Measured properties

[experimental] SnTe (Fm-3m, polycrystal, 295 K): mean speed of sound = 2.1 km/s
[experimental] Pb0.7Sn0.3Se0.7Te0.3 (Fm-3m): mean speed of sound = 2 km/s
[experimental] Sb2Te3 (R-3m, powder, 20 K): mean speed of sound = 1.9 km/s
[experimental] GeTe (R3m, polycrystal, 295 K): mean speed of sound = 2.2 km/s
[experimental] ErSb (Fm-3m, ceramic, rocksalt, 300 K): mean speed of sound = 2.4 km/s